| Crystal | $E_g$ (eV) |
|---|---|
| ScAu | 0 |
| ScNb(PbO₃)₂ | 3.2 |
| ScPdSb | 0.23 |
| BaScCuS₃ | 2.06 |
| Ba3Sc1.5In0.5O5Cu2S2 | 2.8 |
| PdSc | 0 |
| Ba₃Sc₂Ag₂Se₂O₅ | 2.58 |
| ScAs | 0 |
| Gd₃Sc₂Ga₃O₁₂ | 6.4 |
| Sr₂ScO₃F | 5.38 |